TmNi2B2C is a metallic conductor, and has no band gap. The band gap of Sr2Co(BO3)2 is approximately 3.5 eV.